The conduction band of BaBrI lies about 5.58 eV above its valence band.

For Sb5O7I, the band gap is about 3.3 eV.